Measured properties

[measured] CdS (P63mc, on a bulk sample): piezoelectric coefficient d33 = 10.32 pC/N
[measured] MgNH16PO10 (Pmn21, along c, at room temperature, by the inverse piezoelectric effect, on a poled single crystal): piezoelectric coefficient d33 = 3.5 pC/N